By experiment, one obtains for SrTiO3 (Pm-3m) a bulk modulus of 168.6 GPa.

By experiment, one obtains for RbMnF4 (P21/c, powder, 295 K) a bulk modulus of 49 GPa.

Measurements on Sc2O3 (Ia-3, powder) yield a bulk modulus of 189 GPa.

Measurements on UO2 (Fm-3m, fluorite) yield a bulk modulus of 207 GPa.

By experiment, one obtains for AgGaO2 (R-3m, 3-layer polytype, powder) a bulk modulus of 169 GPa.

By experiment, one obtains for PuO2 (Fm-3m, polycrystal) a bulk modulus of 225 GPa.

By experiment, one obtains for NbN (P63/mmc, powder, hexagonal epsilon-NbN) a bulk modulus of 360 GPa.

Measurements on CuMnO2 (C2/m, powder, monoclinic distorted delafossite) yield a bulk modulus of 116 GPa.